The bandgap is 2.1 eV for Bi1.5Sb0.5YO4Cl, 4.3 eV for KY(WO4)2, 0.88 eV for Cu3YSe3 and 3.15 eV for KYGeS4.